The gap is 2.91 eV for CsEuCl3, 4.27 eV for CsPb2Cl5, 2.08 eV for Ca3Fe2Cl2O5, 6.4 eV for CdCl2, 4.4 eV for HgCl2 and 2.65 eV for ZnHg3S2Cl4.